Band gap
- Bi2Sn2O7: 2.75 eV
- BiTeBr: 0.62 eV
- Bi2TeO5: 3.21 eV
- Ag2BiO3: 1.25 eV
- ZnBi2O6: 1.8 eV
- Ge(BiTe2)2: 0.2 eV
- Bi(SbTe2)3: 0.17 eV
- Bi4O7: 1.82 eV
- KBiFe2O5: 1.6 eV
- Ba2BiInS5: 1.55 eV